BaHgGeSe₄
Band-gap energy: 2.49 eV

SrHgGeSe₄
Band-gap energy: 2.42 eV

In1.6Ga0.4HgSe4
Band-gap energy: 1.69 eV

CsInSe₂
Band-gap energy: 2.81 eV

K₂Cu₂Sn₂Se₆
Band-gap energy: 1.04 eV

Se (hexagonal)
Band-gap energy: 1.8 eV

AgCd₂GaSe₄
Band-gap energy: 1.7 eV

NaSc(SeO₃)₂
Band-gap energy: 5.5 eV

FeNb₄Se₈
Band-gap energy: 0 eV

NiPSe₃
Band-gap energy: 1.2 eV